Lithium zinc thiophosphate (LiZnPS₄) is a wide-gap material whose band gap is approximately 3.38 eV. Eg(tin selenohypodiphosphate) = 1.73 eV. It takes 0.4 eV to lift an electron across the band gap of osmium tetraphosphide. Iridium diphosphide (IrP₂) possesses a band gap of 1.1 eV. Lead hexathiohypodiphosphate (Pb₂P₂S₆) (Eg = 2.57 eV) is a semiconductor. Boron thiophosphate (BPS₄) has a 3.3 eV band gap.